| Compound | E_g (eV) |
|---|---|
| Rh₄Sc₅Si₁₀ | 0 |
| PdRhO₂ | 0 |
| CeRh₂As₂ | 0 |
| LaRhIn₅ | 0 |
| NaRhO₂ | 1.8 |
| LuRhO₃ | 2.2 |